The gap of PbBi0.4Sb1.6Te4 (0.16 eV) is narrower than that of CuTeCl (1.4 eV).

With a gap of around 0.3 eV, antimony(III) telluride is a narrow-gap material.

Potassium hexabromotellurate(IV) (K2TeBr6) (E_g = 2.17 eV) is a semiconductor.

Consider AgIn5Te8 (alloy), which has a gap of 0.99 eV.

For Cd0.877Zn0.123Te, E_g = 1.58 eV.

What is the gap of ZnGaTe2? It is 1.2 eV.

It takes around 4.3 eV to lift an electron across the gap of lanthanum orthotellurate (La2TeO6).

It takes around 1.4 eV to lift an electron across the gap of dilanthanum tritelluride (La2Te3).

Rhodium ditelluride is a metal, with no gap.